Zr2Si is a metal (Eg = 0 eV). The band gap of OV3Zr3 is 0 eV, as it is metallic. Consider SnZrSe3, which has a band gap of 1.07 eV. ZrS3 exhibits a band gap of approximately 2.1 eV. RhZr2 is a metallic conductor, and has no band gap. ZrSe2 is a semiconductor whose band gap is approximately 1.2 eV.